sodium antimony disulfide
Band gap: 1.73 eV

NaSbSe₂
Band gap: 1.3 eV